The band gap is 2.02 eV for K4Hf3Se14, 0.25 eV for BaFe2Se3, 2.13 eV for TlErP2Se6, 1.26 eV for La3LuSe6, 0.6 eV for SnSe0.8Te0.2 and 2.28 eV for Cd2P2Se6.